Some typical values of the gap are 3.4 eV for Sb₄Br₂O₅ and 2.0 eV for Pb₇S₂Br₁₀.